| Crystal | E_g (eV) |
|---|---|
| BaGa₂Sb₂ | 0.35 |
| Al0.8Ga0.2Sb | 1.49 |
| RuGa₂ | 0.42 |
| MgGa₂Se₄ (I-4) | 2.96 |